Some typical values of the band gap are 4.0 eV for Li2SnTeO6 and 2.14 eV for HgEuSnS4.